Cu2.03Zn1.04Ge0.66Si0.31Se4
Band gap: 1.47 eV

TaGeSi
Band gap: 0 eV

SiP
Band gap: 1.71 eV

CaSiN2 (orthorhombic)
Band gap: 4.16 eV

LaSi5
Band gap: 0 eV

Si0.068Ge0.916Sn0.016
Band gap: 0.71 eV